Lu2CoGa8 has no band gap: it is a metal.

Lu2EuSe4 is a semiconductor with a band gap of approximately 1.7 eV.

The band gap in LuN amounts to around 1.6 eV.

How wide is the band gap in LaLuO3? It's about 5.6 eV.